| Crystal | Band gap (eV) |
|---|---|
| Re6Se8Cl2 | 1.58 |
| TaReSi | 0 |
| La4Re6O19 | 0 |
| NbReSi | 0 |
| V3Re7 | 0 |
| rhenium (Re) | 0 |
| NbRe | 0 |
| Mo2Re | 0 |
| ReBe22 | 0 |
| Re7B3 | 0 |